Cs3Bi2Br6.75Cl2.25 possesses a band gap of 2.67 eV. Eg(caesium bromide (CsBr)) = 7.3 eV. Take the band gap of Tl2TeBr6 to be around 2.06 eV. The band gap in Cs2SnCl4.25Br1.75 amounts to about 3.77 eV. The band gap of potassium bromide is 7.4 eV. Take the band gap of Cs2Sn0.25Ti0.75Br6 to be about 1.81 eV.